Ba3Ta2Se9 possesses a bandgap of around 1.6 eV. TaReSi has a bandgap of 0 eV. It is a metal. SnTa3 has a bandgap of 0 eV. It is a metal. What is the bandgap of SrY2S4? It is 3.1 eV. Sr2InO3CuSe ($E_g$ = 1.88 eV) is a semiconductor. K2SrTa2O7's bandgap is around 3.8 eV.